| Compound | Band gap (eV) |
|---|---|
| AgNb0.35Ta0.65O3 | 3.0 |
| RbTaN2 | 2.5 |